Bandgap
- GaInO3: 3.3 eV
- CuGaSe2: 1.68 eV
- Ga2SnTa5: 0 eV
- (Al0.11Ga0.89)2O3: 4.88 eV
- BaGa2SiS6: 3.75 eV
- (K3I)SmB12(GaS4)3: 2.35 eV